Ce2Sn5 is a metallic conductor, and has no band gap. CeRh has no band gap: it is a metal. CePd2Al3 is a metallic conductor, and has no band gap. Ce3Sb4Au3 is a narrow-gap material with a band gap of approximately 0.07 eV. CeTmS3 is a semiconductor. Its band gap is 1.3 eV. What is the band gap of CeCoSi? It has none, as it is a metal. The valence and conduction bands of dicerium tritelluride are separated by 1.2 eV. What is the band gap of cerium monoantimonide? It has none, as it is a metal. The band gap of Ce7Ni3 is 0 eV, as it is metallic. CeFe2Al10 (Eg = 0.06 eV) is a narrow-gap material.